Measured properties

Task: give the experimental result for CsMgPH12O10 (P63mc, 293 K).
Answer: unit cell a = 6.883 Å, c = 11.919 Å, 9.78 Å³ per atom

Task: give the experimental result for V3Pb2O9 (P1, 293 K).
Answer: unit cell 13.55 Å³ per atom

Task: give the experimental result for HoWClO4 (C2/m).
Answer: unit cell b = 7.23 Å

Task: give the experimental result for TbTaO4 (P2/c, powder, 300 K).
Answer: unit cell b = 5.489 Å

Q: What unit cell has been measured for Ca5Au4 (P21/c)?
A: 26.10 Å³ per atom.

Q: What unit cell has been measured for Ni1.9Mg0.1GeO4 (Fd-3m)?
A: a = 8.219 Å.

Q: What unit cell has been measured for BaVSe3 (P63/mmc)?
A: a = 6.999 Å, c = 5.862 Å, 24.87 Å³ per atom.

Q: What unit cell has been measured for Al2HgSe4 (I-4)?
A: a = 5.708 Å, c = 10.74 Å, 24.99 Å³ per atom.

Q: What unit cell has been measured for BaGa2B2O7 (Cmcm, powder)?
A: a = 11.743 Å, b = 8.708 Å, c = 5.804 Å.

Q: What unit cell has been measured for YbIr3Si7 (R-3c, rhombohedral, hexagonal setting, hexagonal setting, 173 K)?
A: a = 7.556 Å, c = 20.066 Å.

Task: give the experimental result for YbB12 (Fm-3m, 293 K).
Answer: unit cell a = 7.463 Å, 7.99 Å³ per atom

Q: What unit cell has been measured for K3NaFeCl6 (R-3c)?
A: a = 12.024 Å, c = 13.852 Å, 26.28 Å³ per atom.

Task: give the experimental result for V2Ni3O8 (Cmce).
Answer: unit cell a = 5.933 Å, b = 11.385 Å, c = 8.239 Å, 10.70 Å³ per atom

Task: give the experimental result for SmPo (Fm-3m).
Answer: unit cell a = 6.724 Å, 38.00 Å³ per atom

Q: What unit cell has been measured for Ba3Si2As4 (C2/c)?
A: 30.00 Å³ per atom.

Task: give the experimental result for HoCo0.5Ni0.5C2 (Amm2, 295 K).
Answer: unit cell a = 3.515 Å, b = 4.506 Å, c = 6.045 Å

Q: What unit cell has been measured for Ni0.25Cu0.75Al2O4 (Fd-3m)?
A: a = 8.078 Å.

Task: give the experimental result for Sr2BN2Cl (Pnma).
Answer: unit cell a = 12.408 Å, b = 4.161 Å, c = 9.17 Å

Q: What unit cell has been measured for C6H9O2N3 (P21, 295 K)?
A: 9.02 Å³ per atom.

Q: What unit cell has been measured for Tb (P63/mmc)?
A: a = 3.609 Å, c = 5.697 Å, 32.13 Å³ per atom.

Task: give the experimental result for KNb3O8 (Cmcm).
Answer: unit cell a = 3.799 Å, b = 21.16 Å, c = 8.903 Å, 14.91 Å³ per atom

Task: give the experimental result for Li3BS3 (Pnma, 293 K).
Answer: unit cell a = 8.15 Å, b = 10.07 Å, c = 6.159 Å, 18.05 Å³ per atom

Q: What unit cell has been measured for SrNb6O16 (Amm2, powder)?
A: a = 3.954 Å, b = 10.187 Å, c = 14.786 Å.

Q: What unit cell has been measured for Lu2O3 (Ia-3)?
A: a = 10.396 Å, 14.04 Å³ per atom.